[measured] FeSi (P213, polycrystal): Critical Mn fraction x in Fe1-xMnxSi above which the narrow-gap insulator FeSi becomes a hole-doped metal, from the low-temperature conductivity in zero magnetic field (uncertainty 0.003): value = 0.028 Mn fraction x of Fe sites